Consider Li2Nd2Ti3O10, which has an energy gap of around 3.65 eV.

SrNdCuS3 is a semiconductor whose energy gap is approximately 1.94 eV.

The valence and conduction bands of NdCuTeO are separated by 2.26 eV.

Consider NdCrO3, which has an energy gap of approximately 3.1 eV.

Nd2S3 has an energy gap of about 2.65 eV.

What is the energy gap of Nd2Sn2O7? It is 3.5 eV.